Reported measurements

- GaSe (P-6m2, epsilon (2H) layered polytype, 294 K): A1' 134 cm-1 mode, dlnv/dP: value (measured) 3.73 1e-2/GPa